What is the energy gap of LuB₁₂? It has none, as it is a metal. Eg(LuI₃) = 4.2 eV. What is the energy gap of Lu0.5Er0.5VO4? It is around 3.68 eV. Lu₂O₃ is an insulator whose energy gap is 5.5 eV.